SrGeOSe2 has a forbidden gap of about 3.16 eV.

EuCdGeSe4 exhibits a forbidden gap of 2.25 eV.

Consider KZrCuSe3, which has a forbidden gap of 0.9 eV.

Another example is Pb0.97Sn0.03Se, with a forbidden gap of 0.24 eV.

What is the forbidden gap of Ga2Se0.3Te2.7? It is around 1.15 eV.

How wide is the forbidden gap in Cu3NbS3.2Se0.8? It's approximately 2.43 eV.